Take the energy gap of Ag0.65Bi0.45I2 to be approximately 1.5 eV.

HoBi has an energy gap of 0 eV. It is a metal.

The accepted value for the energy gap of Cs4Cd(BiCl6)2 is about 3.2 eV.

ErV2BiO8 exhibits an energy gap of approximately 2.63 eV.